For TmNiSb, the gap is 0.26 eV. How wide is the gap in TmV2BiO8? It's 2.61 eV. Another example is TmVO4, with a gap of around 3.7 eV. For Tm, the gap is zero. The gap of TmCrO3 is 3.29 eV. The accepted value for the gap of TlSbS2 is 1.56 eV. For Tl2Au4S3, Eg = 1.63 eV. The gap in TlSn2I5 amounts to 2.14 eV. Tl3NbS4's gap is 2.58 eV. What is the gap of Tl7Sb2? It has none, as it is a metal.